Gap
- BiNi: 0 eV
- nickel orthovanadate: 2.29 eV
- NpBe13: 0 eV
- NpSn3: 0 eV
- NpIr2: 0 eV
- Ba3In2Cu2S2O5: 1.77 eV